Ba2Mn2Sb2O
Band-gap energy: 0.59 eV

MnAlGe
Band-gap energy: 0 eV

PdMn
Band-gap energy: 0 eV

Zn0.12Mn0.88Ga2Se4
Band-gap energy: 2.65 eV

Mn4Si7
Band-gap energy: 0.6 eV

Mn2Al3
Band-gap energy: 0 eV